Another example is lithium metaborate, with a band gap of around 7.56 eV.

C7H8N2O2 has a band gap of 2.49 eV.

The band gap in Rh2O3 (I) amounts to 1.4 eV.

In(PO3)3 is an insulator. Its band gap is approximately 5.6 eV.